C6H3Br2 (C2/c, 110 K) by measurement -> unit cell 14.44 Å³ per atom
CaHI (P4/nmm, powder) by measurement -> unit cell a = 4.024 Å
Dy2RuIn (P4/mmm, polycrystal) by measurement -> unit cell a = 3.462 Å, c = 7.596 Å
YPb3 (Pm-3m) by measurement -> unit cell a = 4.823 Å, 28.05 Å³ per atom
SrGa2Te4 (Cccm) by measurement -> unit cell a = 6.74 Å, b = 11.621 Å, c = 11.634 Å, 32.54 Å³ per atom
Rb2KMoF6 (Fm-3m, powder) by measurement -> unit cell a = 8.91 Å
SnCSNCl (Pnma, 100 K) by measurement -> unit cell a = 7.657 Å, b = 4.135 Å, c = 13.291 Å
Bi1.7Sb0.3Se3 (R-3m) by measurement -> unit cell c = 28.65 Å
Tb3Al1.5Ga3.5O12 (Ia-3d) by measurement -> unit cell a = 12.25 Å
LaFeO3 (Pnma, powder, orthorhombic perovskite, Pnma setting) by measurement -> unit cell a = 5.565 Å, b = 7.855 Å, c = 5.556 Å
LiNi6Ge6 (P6/mmm) by measurement -> unit cell a = 8.734 Å, c = 7.797 Å, 13.21 Å³ per atom
C6H3O (P21/c) by measurement -> unit cell 10.47 Å³ per atom
H12C4N5Cl (P21/c, 100 K) by measurement -> unit cell 9.00 Å³ per atom
La2CuO4 (Cmce, powder) by measurement -> unit cell c = 5.405 Å
LiCoGaF6 (P42/mnm) by measurement -> unit cell c = 9.118 Å
PrP (Fm-3m) by measurement -> unit cell a = 5.908 Å, 25.78 Å³ per atom